NaAl(SiO3)2 (C2/c, along b, 297 to 1073 K) | experimental | linear thermal expansion coefficient 10 10⁻⁶/K
Ba(BO2)2 (R3c, powder, 293 to 973 K) | experimental | linear thermal expansion coefficient 17 10⁻⁶/K
NaIO4 (I41/a, powder, along a, 273 K) | experimental | linear thermal expansion coefficient 36.57 10⁻⁶/K
Be2PN3 (Cmc21, powder, 323 to 1173 K) | experimental | linear thermal expansion coefficient 6.57 10⁻⁶/K
La2NiO4.1 (I4/mmm, 303 to 1273 K) | experimental | linear thermal expansion coefficient 14.3 10⁻⁶/K
B(HO)3 (P-1, greatest principal value, 303 to 353 K) | experimental | linear thermal expansion coefficient 256 10⁻⁶/K
BAs (F-43m, powder, zinc blende, 300 to 773 K) | experimental | linear thermal expansion coefficient 4.2 10⁻⁶/K
UAl3 (Pm-3m, 273 to 573 K) | experimental | linear thermal expansion coefficient 16.8 10⁻⁶/K